Values from experiment

compound, source, unit cell
"Zr0.923Y0.058Nb0.019O1.981 (P42/nmc, doped, tetragonal)", lab-measured, c = 5.19 Å
RhF3 (R-3c), lab-measured, "a = 4.874 Å, c = 13.579 Å, 11.64 Å³ per atom"
"PdPb0.94O2 (Imma, 295 K)", lab-measured, c = 4.651 Å
"C7H11NO4 (P21, 100 K)", lab-measured, "a = 4.698 Å, b = 14.542 Å, c = 5.527 Å"
RbAsSe2 (C2/c), lab-measured, 32.94 Å³ per atom
"LaSrMnO4 (I4/mmm, layered K2NiF4 structure, tetragonal, 300 K)", lab-measured, "a = 3.786 Å, c = 13.163 Å"
"CsTaN2 (Fd-3m, powder, 293 K)", lab-measured, a = 8.779 Å
ZrSi2Ni2 (I4/mmm), lab-measured, "a = 3.75 Å, c = 9.68 Å, 13.61 Å³ per atom"
KSbS2 (C2/c), lab-measured, "a = 8.75 Å, b = 8.98 Å, c = 6.84 Å"
"Rb2UCrI2O12 (P21/c, 193 K)", lab-measured, 17.48 Å³ per atom
"Ba2YInTe5 (Cmc21, 153 K)", lab-measured, "a = 4.514 Å, b = 20.087 Å, c = 14.093 Å"
"BaZr0.1Hf0.1Sn0.1Ti0.1Ce0.1Y0.1Sm0.1In0.1Zn0.1Yb0.1O2.7 (Pm-3m, cubic perovskite, 300 K)", lab-measured, a = 4.256 Å
Ba2Mn3Se6O18 (P21/c), lab-measured, 15.05 Å³ per atom
CrB (Cmcm), lab-measured, "a = 2.96 Å, b = 7.81 Å, c = 2.94 Å, 8.50 Å³ per atom"
"CrN (Fm-3m, film, 75 nm, 295 K)", lab-measured, a = 4.145 Å
Th0.6Y0.4 (Fm-3m), lab-measured, a = 5.085 Å
Cs3Er2I9 (P63/mmc), lab-measured, "a = 8.394 Å, c = 21.204 Å, 46.21 Å³ per atom"
LaCo5 (P6/mmm), lab-measured, "a = 5.12 Å, c = 3.98 Å"
"NbH5C2SeCl5 (P21/c, 120 K)", lab-measured, 17.62 Å³ per atom
"KZn2BCl2O3 (R32, 293 K)", lab-measured, "a = 4.962 Å, c = 26.386 Å"
Co2.334Ni0.666Sn2S2 (R-3m), lab-measured, "a = 5.385 Å, c = 13.193 Å"
Sr2NiO3F (I4/mmm), lab-measured, "a = 3.791 Å, c = 13.137 Å"
Sc3InB (Pm-3m), lab-measured, "a = 4.56 Å, 18.96 Å³ per atom"
"SrWO4 (I41/a, powder)", lab-measured, "a = 5.417 Å, c = 11.951 Å"
"ScPdBi (F-43m, half-Heusler (MgAgAs type))", lab-measured, a = 6.43 Å
CaMg2 (P63/mmc), lab-measured, "a = 6.271 Å, c = 10.17 Å"
CaH4SO6 (C2/c), lab-measured, 10.33 Å³ per atom
"RbH5C6O6Cl2 (P21/c, 293 K)", lab-measured, 12.49 Å³ per atom
"C14H18CoN2O5 (P1, 296 K)", lab-measured, 11.52 Å³ per atom
Co2B (I4/mcm), lab-measured, "a = 5.016 Å, c = 4.22 Å, 8.85 Å³ per atom"
GdHO (Fm-3m), lab-measured, a = 5.403 Å
"Cu2C6N5H4Br (Cc, 293 K)", lab-measured, 11.77 Å³ per atom